Measured properties

formula	unit cell (measured)
Co0.8Zn0.2Fe2O4 (Fd-3m, 295 K)	a = 8.4 Å
Ce0.83Lu0.17O1.915 (Fm-3m)	a = 5.4 Å